Cu0.665Ga0.635Ge0.36S2 is a semiconductor whose bandgap is 2.28 eV. Take the bandgap of Pb₂Ge(SeO₃)₄ to be around 4.1 eV. Li0.2Zn0.8Ge1.2Ga0.8N3 exhibits a bandgap of 3.16 eV. With a bandgap of approximately 2.74 eV, RbGeBr₃ is a semiconductor. The bandgap of Ge₁₃Lu₃Ru₄ is 0 eV, as it is metallic. UGe₂ is a metal ($E_g$ = 0 eV).